| Compound | Energy gap (eV) |
|---|---|
| MnTa3S6 | 0 |
| MnCu2GeSe4 | 1.48 |
| MnSb2Se4 | 0.31 |
| MnPS3 | 3.0 |